Values from experiment

Task: give the experimental result for NaYS2 (R-3m, powder).
Answer: highest zone-centre phonon 279 cm⁻¹

Q: What highest zone-centre phonon has been measured for CeNbO4 (C2/c, polycrystal)?
A: 801.3 cm⁻¹.

Q: What highest zone-centre phonon has been measured for Si0.948Al0.064O2H0.018 (P42/mnm)?
A: 957.2 cm⁻¹.

Q: What highest zone-centre phonon has been measured for BAs (F-43m, zinc blende, 294 K)?
A: 698 cm⁻¹.